The bandgap is 2.35 eV for BiSbYO4Cl, 0.7 eV for RhTeCl, 0.39 eV for Gd2CCl2, 2.08 eV for C18H10Cl2O2S2, 1.87 eV for CsSnCl0.3Br2.7, 3.88 eV for Na3Sn2ClF6, 2.87 eV for La5As2S9Cl3, 2.53 eV for CsPbBr1.8Cl1.2, 8.5 eV for cesium magnesium trichloride and 3.88 eV for CsPb2Cl0.93Br4.07.